Gap
- Sr2ZnMoO6: 2.7 eV
- Sr2Mg(BO3)2: 7.21 eV
- SrFe4As12: 0 eV
- Sr2MnGe2O7: 3.5 eV